Cu0.65Ga0.615Ge0.375S2 exhibits a band gap of around 2.36 eV.

CuIn5S8 is a semiconductor whose band gap is approximately 1.3 eV.